Bandgap
- Zn2Te3O8: 3.75 eV
- Li0.031Ni0.969O: 3.84 eV
- Bi4O7: 1.82 eV
- Tb2O3: 3.8 eV
- C24H26N2O2S2: 2.74 eV
- Y2O2S: 4.7 eV